For YbPd2Sn, the bandgap is zero.

The bandgap of PdPS is 1.4 eV.

For Pd5Te, the bandgap is zero.

The bandgap of CaPd2Ge2 is 0 eV, as it is metallic.

UPdSn is a metal (E_g = 0 eV).

How wide is the bandgap in PdSe2? It's about 0.4 eV.

The bandgap of V3Pd is 0 eV, as it is metallic.

CePd2In is metallic, so its bandgap is 0 eV.

What is the bandgap of PdSbTe? It has none, as it is a metal.

The bandgap of BiPd2 is 0 eV, as it is metallic.